| Crystal | Band gap (eV) |
|---|---|
| LiLaMgWO6 | 3.7 |
| Li2CoSnS4 | 2.42 |
| Li3N | 2.2 |
| Li2HfTeO6 | 3.98 |